The gap of LaNi is 0 eV, as it is metallic.

What is the gap of CdLa2S4? It is 2.6 eV.

La4Re6O19 is metallic, so its gap is 0 eV.

La5Rh4 has a gap of 0 eV. It is a metal.

LaAl2Ge2 is metallic, so its gap is 0 eV.

It takes 2.28 eV to lift an electron across the gap of LaFS0.25Se0.75.